| Compound | Band gap (eV) |
|---|---|
| EuGePt | 0 |
| EuCu2SiS4 | 2.36 |
| EuScCuS3 | 1.63 |
| Eu2CuO4 | 1.7 |
| Eu3Ag2Ge2Se8 | 2.0 |
| HgEuGeSe4 | 1.97 |